formula, source, value [A^3 per unit x]
"Cs3Sb2Br9 (P-3m1, powder): Slope dV/dx of the unit-cell volume (one formula unit) with Bi fraction x in Cs3(Sb1-xBix)2Br9, from a linear fit over x = 0 to 1 with V = 530.4 cubic angstroms at x = 0; positive means the cell expands as Bi replaces Sb", experimental, 14.2